LaY is a metallic conductor, and has no band gap. LaNiSi is a metal (E_g = 0 eV). The band gap of La₂Rh₃Si₅ is 0 eV, as it is metallic. For La₅Si₃, the band gap is zero. Lanthanum monoxide (LaO) is a metal (E_g = 0 eV). With a band gap of approximately 2.4 eV, KCuLa₂S₆ is a semiconductor. The valence and conduction bands of CdLa₂S₄ are separated by around 2.6 eV. LaCo₂P₂ is metallic, so its band gap is 0 eV. LaNiO₃ is a metal, with no band gap. For La₂Sb, the band gap is zero.